Table 3. Band gap of some solids
Material	$E_g$ (eV)
AlGe2	0
Pb0.91Ge0.09Se	0.28
GeS0.39Se0.61	1.33
iron digermanide (FeGe2)	0
Si0.096Ge0.882Sn0.022	0.74
Na2ZnGe2S6	3.25